Band gap
- Ca2CuO3: 1.7 eV
- Ca2Sn: 0.9 eV